Table 2. Bandgap of some solids
Material	Eg (eV)
CH6BF4N3	6.42
C22H14 (P-1)	1.78
C16H24Cl4CuN2	2.53
H2	15.0
SrAlSiH	0.63
C30H38N2O2S2	2.52
C4H4N6O5	2.45
Cs4HgSe4HO0.5	1.7
Ni(HO)2	3.5
C24H66N6O3Bi3I17	1.59